Table 2. Band-gap energy of some solids
Material	E_g (eV)
NiSbS	0
Ce4Sb3	0